Reported measurements

composition & method & value [meV/atom] \\
\hline
Ag (Fm-3m): Enthalpy of mixing of the disordered fcc Ag-Au solid solution at 50 at.% Au, per atom, relative to pure solid Ag and Au (negative is exothermic) & experiment & -48 \\
Au (Fm-3m, 1150 K): Enthalpy of mixing of the disordered fcc Au-Ni solid solution near 50 at.% Ni at 1150 K, by calorimetry, per atom of alloy relative to pure solid Au and Ni (positive = endothermic; concentrated alloy, not the dilute limit) & experiment & 76 \\